V3N is metallic, so its band gap is 0 eV. Take the band gap of Zr2.86N3.52O0.48 to be about 1.75 eV. Another example is LaN5Si3, with a band gap of 4.5 eV. C18H42Bi2I9N3 is a semiconductor. Its band gap is approximately 2.02 eV. SrSiN2 has a wider band gap (4.2 eV) than ZnGeGaN3 (3.03 eV). CuSCN has a band gap of around 3.5 eV. What is the band gap of Hf3N4? It is 1.8 eV. V2GeN is a metal ($E_g$ = 0 eV). The accepted value for the band gap of SmHfO2N is 2.85 eV.